| formula | unit cell, measured |
|---|---|
| La2SO6 (C2/c) | a = 14.36 Å, b = 4.29 Å, c = 8.39 Å |
| SnTe0.96Cl0.04 (Fm-3m, 295 K) | a = 6.32 Å |
| K3Ti2Br9 (P63/m, 296 K) | a = 7.41 Å, c = 18.33 Å |
| TaNO (P21/c) | 10.8 Å³ per atom |
| LuFe0.85Co0.15O3 (Pnma, doped, orthorhombic perovskite, Pbnm setting) | a = 5.54 Å |
| Ba2YCu3O7 (Pmmm) | a = 3.81 Å, b = 3.88 Å, c = 11.63 Å, 13.2 Å³ per atom |
| YNiIn0.77Al0.23 (P-62m) | c = 3.77 Å |
| GeAsSe (Pnna) | a = 5.06 Å, b = 10.12 Å, c = 11.69 Å, 24.9 Å³ per atom |